Laboratory data

Task: give the experimental result for CdFe2O4 (Fd-3m, 130 nm, optical absorption).
Answer: smallest direct gap 2.1 eV